Cs2AgBr2I has a 3.53 eV energy gap. The energy gap of AgIn5Se8 is 1.1 eV. $E_g$(Ag2In2SiSe6) = 1.68 eV. CeAgSb2 has an energy gap of 0 eV. It is a metal.